Band-gap energy
- V4O7: 0.15 eV
- Pu2TeO2: 0.65 eV
- Ag5IO6: 1.4 eV
- Zn3Pb3TeV2O14: 3.68 eV